Eg(Rb₃AuP₂Se₈) = 2.22 eV.

The conduction band of RbSn₂Br₅ lies around 3.08 eV above its valence band.

How wide is the band gap in Rb2SnBr5.5I0.5? It's 2.29 eV.

Rubidium hexachlorotellurate(IV) is characterized by a band gap of approximately 2.38 eV.